It takes about 1.86 eV to lift an electron across the bandgap of Bi₂BrIO₂.

CsPbBr1.2Cl1.8 is characterized by a bandgap of about 2.65 eV.